Table 8. Band gap of some solids
Material	$E_g$ (eV)
ditellurium bromide (Te2Br)	0.6
RbPb2Br5	3.51
Cs2NaLu0.995Ce0.005Br6	6.46
cadmium(II) bromide (CdBr2)	4.5
cesium lithium yttrium bromide (Cs2LiYBr6)	5.7
RbSn2Br5	3.08